Band gap
- AgRhO2: 1.7 eV
- Al2Ru: 0.3 eV